MoSe2 (P63/mmc, nanostructure, 4 layers): Raman wavenumber of the extra local mode assigned to Cl on Se sites, seen only after Cl implantation (1e14 Cl/cm2) in 3-5 layer MoSe2 flakes | measured | value 262 cm-1
InAs (F-43m, film, 80 K): Frequency of the local vibrational mode of 14N substituting for As in InAs, in a layer with 2.2% N on the As sites, at 80 K | measured | value 443 cm-1